Reported measurements

compound, source, value [1/Mbar]
"U2InPt2 (P42/mnm, powder, 295 K): volume compressibility, -(1/V) dV/dp", experimental, 0.682